Another example is Zr0.8Ti0.2S3, with a bandgap of about 1.65 eV.

La4Ti3O12 is a wide-gap material. Its bandgap is 3.9 eV.